CsPbBr0.6Cl2.4 (Eg = 2.79 eV) is a semiconductor. What is the gap of LaCl3? It is 7.0 eV.